{"formula": "VO2 (P42/mnm, powder): Magnetisation induced by a 10 kOe field in paramagnetic rutile VO2 just above its metal-insulator transition (not an ordered or saturation moment), with 4% of the V replaced by Zr, down from 0.07 emu/g undoped", "source": "measured", "value [emu/g]": 0.039}
{"formula": "GaSe (P-6m2, 1.8 K): Magnetization per gram of a GaSe crystal with 5% of its Ga replaced by Fe (Ga0.95Fe0.05Se), at 1.8 K in 7 T. It is not a saturation moment: it is under 7% of the expected saturation value, consistent with Van Vleck paramagnetism, with no sign of magnetic ordering down to 1.8 K", "source": "measured", "value [emu/g]": 0.12}
{"formula": "Bi2Te3 (R-3m, nanostructure, 5 K): Ferromagnetic magnetisation per gram at 5 K of undoped hydrothermal Bi2Te3 nanostructures (0.016 emu/g at 300 K); ascribed, from calculations only, to Bi-on-Te antisites on the 6-fold site, whose amount is not given", "source": "measured", "value [emu/g]": 0.053}